MgTi2O5 (Cmcm): Ratio of the linear compression of the 9.8 A axis (b in Cmcm) to that of the 3.7 A axis (a in Cmcm) in a cation-disordered crystal under hydrostatic pressure up to 7.51 GPa; above 1 means the 9.8 A axis is softer | lab-measured | value 1.63 1
Mg0.5Fe2.5O4 (Fd-3m, inverse spinel, 300 K): K' from third-order Birch-Murnaghan (KT0 = 189 GPa) | lab-measured | value 3.7 1
MgSiO3 (Pnma, powder, orthorhombic perovskite, 300 K): K0', pressure derivative of bulk modulus | lab-measured | value 3.69 1
BaFe2As2 (I4/mmm, powder, tetragonal ThCr2Si2-type, 300 K): B0', tetragonal phase, fit 0-20 GPa | lab-measured | value 3.9 1
LaCo5 (P6/mmm, powder, hexagonal CaCu5-type, 300 K): B' from Birch-Murnaghan fit to measured volumes up to about 40 GPa | lab-measured | value 4.3 1
SiO2 (P43212): Ratio of the relative shortening of the c axis to that of the a axis of alpha-cristobalite under hydrostatic pressure up to 1.6 GPa, the slope of c/c0 against a/a0 (above 1: c is the more compressible) | lab-measured | value 1.5 1
CrOCl (Pmmn, orthorhombic FeOCl-type layered ambient phase): K0' from Vinet equation of state fit to unit-cell volumes of the ambient phase up to 13 GPa | lab-measured | value 9.5 1
BaF2 (Fm-3m, powder): Zero-pressure volume of the Ni2In-type P63/mmc phase of BaF2 divided by that of the fluorite phase (below 1 means denser), extrapolated by a Birch-Murnaghan fit to data at 42-133 GPa with K0' fixed at 4.7; uncertainty 0.02 | lab-measured | value 0.85 1
CeRuPO (P4/nmm): Axial ratio c/a of tetragonal CeRuPO at 5.9 GPa; it falls linearly with pressure from 2.051 at ambient pressure, the c axis being more compressible than a | lab-measured | value 2.024 1
YTiO3 (Pnma, powder, orthorhombic perovskite (GdFeO3 type), 295 K): B' at zero pressure from Birch equation of state fit | lab-measured | value 8.5 1
SrNbO3 (Pm-3m, film): Axial ratio c/a (1 = cubic, above 1 = c longer than a) of a relaxed epitaxial SrNbO3 film with 50% of the Nb replaced by Ti; a slight tetragonal distortion, seen only at 50% and 60% Ti in a series whose other films were cubic | lab-measured | value 1.005 1
SiO2 (P3121, alpha-quartz): isothermal K' at zero pressure, Birch-Murnaghan fit with K fixed at 0.371 Mbar | lab-measured | value 6.2 1
SiO2 (P3221): Exponent q of the thermodynamic Grüneisen parameter γ of quartz under hydrostatic compression to 36 kbar, with γ ∝ density^(-q); positive q means that γ falls as pressure rises | lab-measured | value 2 1
Fe3P (I-4, powder, 300 K): Axial ratio c/a under hydrostatic pressure (not uniaxial stress) from 0 to 8 GPa at 300 K, over which it stays nearly constant, so that a and c shrink in the same proportion | lab-measured | value 0.49 1
In (I4/mmm, powder, 78 K): axial ratio c/a of the face-centred tetragonal cell (1 for fcc) at 78 K, in In with 4.00 at.% Sn | lab-measured | value 1.0968 1
EuMnO3 (Pnma, powder, orthorhombic perovskite, 300 K): B0' at room pressure, Murnaghan fit | lab-measured | value 4.4 1
B6P (R-3m, powder, 300 K): Pressure derivative of the isothermal bulk modulus, dB/dP at zero pressure (positive: stiffens under compression), from a Murnaghan fit to 300 K volumes up to 26 GPa, with B0 = 192(11) GPa; uncertainty 1.2 | lab-measured | value 5.5 1
GaAs (F-43m, 298 K): Hydrostatic pressure derivative dc12/dP of the adiabatic elastic constant c12 at 25 °C (positive: stiffens under compression) | lab-measured | value 4.42 1
VPbO3 (P4mm, powder): Ratio J2/J1 of next-nearest to nearest-neighbour in-plane V-V exchange in PbVO3 (both antiferromagnetic, J1 = 203 K), from a frustrated square-lattice fit to the measured susceptibility; a fit without J2 is about as good | lab-measured | value 0.38 1
TbFeO3 (Pnma, powder, orthorhombic perovskite): B0' from third-order Birch-Murnaghan fit | lab-measured | value 4 1
SrClF (P4/nmm, 5 K): EPR g factor, with the field perpendicular to c, of the spin-1/2 tetragonal (C4v) La2+ centre (5d x2-y2 electron) on a Sr site in SrFCl at 5 K, in a crystal grown with typically 0.1-0.2% LaF3 and X-irradiated; the free electron's is 2.0023 | lab-measured | value 1.8971 1
Mn3Ge (P63/mmc, 300 K): Directional Poisson ratio nu_ca: minus the strain along c divided by the strain along a, under uniaxial (not biaxial) stress along a, for strains of -0.17% to +0.07%. Positive means c contracts when a is stretched | lab-measured | value 0.035 1
BeSe (F-43m): Volume of zinc-blende BeSe at which it transforms under pressure to the NiAs structure, as a fraction of its zero-pressure volume (Vt/V0) | lab-measured | value 0.715 1
NbSe2 (P63/mmc, nanostructure, 2 layers): Superconducting transition temperature of a two-layer (0001) sheet divided by that of the bulk crystal (below 1 means lowered by thinning) | lab-measured | value 0.7 1